According to lab measurements, AuSn4 (Ccce, along a, 298 K) has a linear thermal expansion coefficient of 22 10⁻⁶/K.

According to lab measurements, Zr2Co (I4/mcm, powder, along c, 303 to 573 K) has a linear thermal expansion coefficient of -20 10⁻⁶/K.